Table 1. Band gap of some solids
Material	Eg (eV)
Ni3CuN	0
ScCuCa0.03O2	3.9
Dy	0
DyNbO4	4.93
DyNi2B2C	0
Bi0.6Dy0.4VO4	2.62